Sr3.00N0.97O0.050Bi1.060 has a 0.89 eV band gap. For LaWN3, the band gap is 1.2 eV. LaTaO2N (E_g = 1.9 eV) is a semiconductor. Take the band gap of MgSiN2 to be 5.6 eV.